Another example is Cu₆Ge₆O₂₄H₁₂, with a band gap of 3.76 eV.

The band gap of V₃Ge is 0 eV, as it is metallic.

CeNiGe₃ is metallic, so its band gap is 0 eV.

Another example is Li₂In₂GeSe₆, with a band gap of 2.3 eV.